What is the band gap of B₄Ru₄Y? It has none, as it is a metal. Y₃Co is a metal, with no band gap. Y₃Si₅N₉O (E_g = 4.0 eV) is a wide-gap material. With a band gap of 6.6 eV, Y₃Ga₅O₁₂ is an insulator.